## SbRh2 (Pnma)
Lab-measured results
unit cell: a = 5.736 Å, b = 4.181 Å, c = 7.949 Å, 15.89 Å³ per atom

## CoH2C2N4 (Pnnm, 293 K)
Lab-measured results
unit cell: a = 6.569 Å, b = 8.806 Å, c = 3.262 Å, 10.48 Å³ per atom

## CeNiGe2 (Cmcm)
Lab-measured results
unit cell: a = 4.239 Å, b = 16.755 Å, c = 4.2 Å, 18.65 Å³ per atom

## UH2C5N2O6 (C2/c, 298 K)
Lab-measured results
unit cell: 12.28 Å³ per atom

## H8AuC2NCl4O (P21/c, 296 K)
Lab-measured results
unit cell: 13.18 Å³ per atom

## Sr2Pb3 (P4/mbm, 293 K)
Lab-measured results
unit cell: a = 8.367 Å, c = 4.883 Å, 34.18 Å³ per atom

## Na5Lu(WO4)4 (I41/a, powder, 300 K)
Lab-measured results
unit cell: a = 11.387 Å, c = 11.282 Å

## Ge1.00Ti0.01Te (R3m, 300 K)
Lab-measured results
unit cell: a = 4.162 Å, c = 10.675 Å

## H11C6IN2O (P21/c, 140 K)
Lab-measured results
unit cell: 11.19 Å³ per atom

## H16PbC6N2Cl4 (P21/c, 173 K)
Lab-measured results
unit cell: 12.00 Å³ per atom

## NaB3H8 (Pmn21, 173 K)
Lab-measured results
unit cell: a = 7.85 Å, b = 5.811 Å, c = 4.575 Å, 8.70 Å³ per atom

## CdH8C4O6 (P21/c, 293 K)
Lab-measured results
unit cell: 9.97 Å³ per atom